Q: What magnetic order has been measured for GeRhTm (Pnma, at low temperature)?
A: antiferromagnetic.

Task: give the experimental result for MgYb2Se4 (Fd-3m, by susceptibility and specific heat, on a polycrystal).
Answer: magnetic order antiferromagnetic